NiC2(SN)2's band gap is around 2.5 eV.

For Ni3Se4, the band gap is zero.

Ba2NiWO6 (E_g = 3.2 eV) is a wide-gap material.

BiNiO3 has a 1.1 eV band gap.

With a band gap of approximately 9.0 eV, NiF2 is an insulator.

CeNi2 is a metal, with no band gap.